The energy gap is 0.1 eV for CeRu4As12, 1.8 eV for K7NbAs4, 0 eV for CeRh2As2, 1.9 eV for YZnAsO, 0 eV for BaFe4As12 and 0 eV for ZrAs.